CuBiSCl₂ is a semiconductor. Its band gap is around 1.44 eV.

CoSbS's band gap is 0.69 eV.

For LiCu₃TiS₄, Eg = 2.23 eV.

C₁₀H₄N₄S₄'s band gap is approximately 2.61 eV.

What is the band gap of LiLa₃SnS₇? It is about 2.4 eV.

For C₁₈H₁₀Cl₂O₂S₂, Eg = 2.08 eV.